| Compound | $E_g$ (eV) |
|---|---|
| AlRu | 0 |
| YRuO3 | 0.07 |